It takes about 2.78 eV to lift an electron across the band gap of Cs3Bi2Br4.48Cl4.52.

The band gap of CsPbPSe4 is 2.08 eV.

Going from Cs2O to CsGeB3O7, the band gap rises from 2.0 eV to 5.76 eV.